thallium indium ditelluride
Bandgap: 0.86 eV

NaTePO5
Bandgap: 3.83 eV

lanthanum orthotellurate
Bandgap: 4.3 eV

manganese monotelluride
Bandgap: 1.3 eV

Pr2TeO2
Bandgap: 2.6 eV

KMnCuTe2
Bandgap: 0.95 eV

Pd1.5Te2
Bandgap: 0 eV

rubidium telluride
Bandgap: 3.3 eV

Hg3Te2Br2
Bandgap: 2.7 eV

cuprous telluride (Cu2Te)
Bandgap: 1.04 eV